Na3InP2
Band gap: 1.37 eV

NaF
Band gap: 11.5 eV

Na8Sn2(Ge2S6)2
Band gap: 2.06 eV

NaI
Band gap: 5.9 eV

Na2Ga2GeS6
Band gap: 3.29 eV

Cs2NaLa0.995Ce0.005Br6
Band gap: 5.95 eV